GdCo9Si4 has no band gap: it is a metal.

The band gap in Gd2FeSbO7 amounts to 2.15 eV.